With a band gap of about 4.55 eV, Bi(BO2)3 is a wide-gap material. The band gap of LuBi is 0 eV, as it is metallic. Eg(BiOBr0.375I0.625) = 1.76 eV. Bi2Ti2O7 is a semiconductor with a band gap of about 3.0 eV. Au2Bi is a metal, with no band gap. The band gap of Ge(BiTe2)2 (0.2 eV) is narrower than that of BiTaO4 (2.7 eV). Another example is Cs3Bi0.96Sb1.04Br9, with a band gap of 2.47 eV. The band gap of KBiO3 is about 2.04 eV. BaZnBi2 is a metal, with no band gap.